CuTeCl is a semiconductor. Its band gap is approximately 1.4 eV.

It takes 1.4 eV to lift an electron across the band gap of CdSe0.4Te0.6.

In2Te3's band gap is about 1.0 eV.

LaCuOTe is known to have a band gap of approximately 2.31 eV.

Mo0.91W0.09Te2 (Eg = 0.98 eV) is a semiconductor.

BaTeO3 (P21/m) exhibits a band gap of around 3.7 eV.